NaInS1.5Se0.5 is a semiconductor with a band gap of 2.89 eV. The band gap in AgInSe₂ amounts to around 1.23 eV. How wide is the band gap in Ba₃In₂Cu₂Se₂O₅? It's around 1.32 eV. Consider AgIn₅S₈, which has a band gap of about 1.8 eV. How wide is the band gap in Nd₄InSbS₉? It's 2.12 eV. LiGa0.55In0.45Te2 is characterized by a band gap of around 1.84 eV.